Na2MgPb
Band gap: 0 eV

sodium trioxovanadate(V) (NaVO3)
Band gap: 3.1 eV

Na2SrGeS4
Band gap: 3.8 eV

NaAg2
Band gap: 0 eV